FeGe₂ has no band gap: it is a metal.

The band gap of Pb₂GeSe₄ is around 1.42 eV.

Li0.5Zn0.5Ge1.5Ga0.5N3 has a 3.27 eV band gap.

Ga₄Pb₄GeS₁₂ (E_g = 2.35 eV) is a semiconductor.

ZrGe has a band gap of 0 eV. It is a metal.

Nb₅Ge₃ has no band gap: it is a metal.